Pd3B
Gap: 0 eV

NbB2
Gap: 0 eV

B2OsY
Gap: 0 eV

Ba2Pt9B6
Gap: 0 eV